Measured properties

Q: What unit cell has been measured for GdCo9Si4 (I4/mcm, polycrystal, 295 K)?
A: a = 7.763 Å, c = 11.486 Å.

Task: give the experimental result for BaY2NiO5 (Immm).
Answer: unit cell a = 3.76 Å, b = 5.762 Å, c = 11.339 Å, 13.65 Å³ per atom